Sr2CdTeO6 has a forbidden gap of approximately 3.8 eV. Eg(strontium titanate) = 3.2 eV.